Values from experiment

As measured, LiNi0.5Co0.5O2 (R-3m) is found to have a unit cell of a = 2.845 Å, c = 14.131 Å.

As measured, In2Cu2O5 (Pna21) is found to have a unit cell of a = 10.557 Å, b = 3.281 Å, c = 12.32 Å, 11.85 Å³ per atom.